Experimental results

composition	melting point (experimental) [K]
Sr2CdGe2S6O (P-421m, powder)	1214
Na2SiO3 (Cmc21)	1362
SrCdGeS4 (Ama2)	1260
Ag2Sc (I4/mmm)	1428
Li2CO3 (C2/c)	993
LiCSeN (Pnma, powder)	485
NaNO3 (R-3m, powder)	579
GaTe (C2/m)	1097
ZnWO4 (P2/c, powder)	1486
Pb (Fm-3m)	601
HoS0.99O0.006 (Fm-3m, 92% dense)	2608
Y2O3 (P63/mmc)	2713
CHN (I4mm)	259
Na2S5 (Pnma)	531
KI (Fm-3m)	954.1
AsCl3 (P212121)	257